Some typical values of the forbidden gap are 0 eV for La3Sn5, 2.11 eV for KSnAsS5, 1.0 eV for Cu2ZnSnSe4, 2.59 eV for Li4CdSn2S7, 1.92 eV for SnS1.74Se0.26 and 1.52 eV for InCuSnS4.